The band gap of CuTeI (1.4 eV) is narrower than that of Hg2TeBr3 (2.03 eV). The band gap of UAsTe is 0 eV, as it is metallic. Tantalum tetratelluride (TaTe4) is a metal (E_g = 0 eV). The conduction band of RuSbTe lies 0.5 eV above its valence band. The band gap in Cd0.95Be0.05Te amounts to about 1.64 eV. SnTe(PbSe)4 exhibits a band gap of 0.14 eV. Sb2Se1.5Te1.5 has a 0.09 eV band gap. Co2Ge3Te3 is a semiconductor. Its band gap is 0.77 eV. RbTb2CuSe4 is a semiconductor with a band gap of about 1.62 eV.